Another example is ThNF, with a forbidden gap of 3.0 eV. Th has a forbidden gap of 0 eV. It is a metal. AuTh2 is a metal (Eg = 0 eV). ThTc2 is a metal (Eg = 0 eV).